Take the band gap of TiOBr to be approximately 1.65 eV.

For Ti3Se4, the band gap is zero.

La2Ti2O7 is known to have a band gap of approximately 3.8 eV.

Another example is MgTi(NiSb)2, with a band gap of 0.22 eV.

Take the band gap of Sr0.97La0.03TiO3 to be 3.12 eV.

Ti3GaO is a metal (Eg = 0 eV).